Iron sulfarsenide (FeAsS) is a semiconductor whose band gap is about 0.78 eV. Niobium monoarsenide (NbAs) has no band gap: it is a metal. In0.91Ga0.09As's band gap is 0.47 eV. For cobalt arsenide (CoAs), the band gap is zero.